Measured properties

composition, source, value [kX]
"Ta5Si3 (I4/mcm): Lattice constant c of Ta5Si3 in its high-temperature tetragonal W5Si3-type form (I4/mcm), in kX units (1 kX = 1.002 A)", experimental, 5.05